Cadmium orthogermanate's band gap is 3.15 eV. Cu2GeS1.8Se1.2 possesses a band gap of 1.43 eV. Li2In2GeSe6 is a semiconductor. Its band gap is 2.3 eV. What is the band gap of Y3Os4Ge13? It has none, as it is a metal. BaPt4Ge12 has a band gap of 0 eV. It is a metal. What is the band gap of Sr(ZnGe)2? It has none, as it is a metal. Consider CsSn0.28Ge0.72Br3, which has a band gap of 2.3 eV. Sr2GeSe4 is a semiconductor. Its band gap is approximately 2.0 eV. CoGeTe is characterized by a band gap of about 0.6 eV. Eg(Cs2ZnGe3Te8) = 1.07 eV.